For LiMo6Se8, the band gap is zero.

With a band gap of approximately 1.56 eV, BaHgSe2 is a semiconductor.